NH4Be2BO3F2 is known to have a bandgap of 8.12 eV. The bandgap in BeSe amounts to 4.2 eV.